The bandgap in CuAlBr2Cl2 amounts to about 4.39 eV.

It takes approximately 1.62 eV to lift an electron across the bandgap of RbTb2CuSe4.

CaCuO2's bandgap is about 1.5 eV.

The bandgap of copper is 0 eV, as it is metallic.

Copper(I) selenide has a 1.2 eV bandgap.

CuInS1.2Se0.8 has a 1.16 eV bandgap.